The bandgap is 9.4 eV for Al₂SiO₅, 2.1 eV for Tl₂SiSe₃, 0 eV for CaAl₂Si₂, 1.7 eV for Tl₄SiSe₄, 0.85 eV for iron disilicide (FeSi₂), 0 eV for EuCo₂Si₂, 0 eV for Ta₃Si, 0 eV for BaPtSi₃, 0.15 eV for ReSi1.75 and 0 eV for URhSi.